Bandgap
- CdSnAs₂: 0.26 eV
- K₃Rb₃Zn₄Sn₃Se₁₃: 2.6 eV
- Cs2SnCl5.77Br0.23: 4.63 eV
- CdSnSCl₂: 2.87 eV
- LiSn: 0 eV
- EuCu₂SnSe₄: 1.55 eV